| Compound | Band gap (eV) |
|---|---|
| Li2Nd2Ti3O10 | 3.65 |
| titanium oxyfluoride (TiOF2) | 2.97 |